Experimental results

- ZrN (Fm-3m, film): Diffraction angle 2θ (Cu Kα) of the (111) reflection of a rocksalt ZrN film with 74% of the Zr replaced by Ta, up from 33.8 degrees in the pure ZrN film; a higher angle means that Ta contracts the lattice: value (experimental) 34.9 degrees 2θ